Tantalum tetratelluride (TaTe₄) has a band gap of 0 eV. It is a metal.

The valence and conduction bands of GeBi₄Te₇ are separated by 0.21 eV.

Going from Cd0.2595Hg0.7405Te to Cu₂Ga₄Te₇, the band gap rises from 0.16 eV to 1.04 eV.